| formula | highest zone-centre phonon [cm⁻¹], experimental |
|---|---|
| K3TaO8 (I-42m, powder) | 833 |
| BaMnO3 (P63/mmc, 295 K) | 653 |